| Material | E_g (eV) |
|---|---|
| Zn₃Ta₂O₈ | 4.5 |
| CsGdZnS₃ | 3.7 |